The bandgap of RbPb₂Nb₃O₁₀ (2.6 eV) is narrower than that of tetracesium lead hexabromide (Cs₄PbBr₆) (3.9 eV).

Pb0.1Cd0.9I2 is a semiconductor with a bandgap of around 2.96 eV.

How wide is the bandgap in lead selenohypodiphosphate? It's about 1.88 eV.

The accepted value for the bandgap of lead(II) iodide (PbI₂) is about 2.32 eV.

PbBi₂Se₄ exhibits a bandgap of around 0.32 eV.